compound, source, value [1/Mbar]
"GdZn (Pm-3m): Logarithmic derivative of the paramagnetic Curie temperature Θ of ferromagnetic GdZn with hydrostatic pressure, dlnΘ/dP (negative: Θ falls on compression)", measured, -0.1
"U2InPt2 (P42/mnm, powder, 295 K): linear compressibility along c, -(1/c) dc/dp", measured, 0.242